Table 8. Band gap of some solids
Material	E_g (eV)
Zn2InGaO5	3.23
LiGa2Ir	0
Li3GaN2	4.15
Zn0.07Ga0.93N0.93O0.07	2.89